composition & method & unit cell \\
\hline
LaGa2 (P6/mmm, 293 K) & experiment & a = 4.31 Å, c = 4.43 Å, 23.7 Å³ per atom \\
Hg4Pt (Im-3m) & experiment & a = 6.2 Å, 23.8 Å³ per atom \\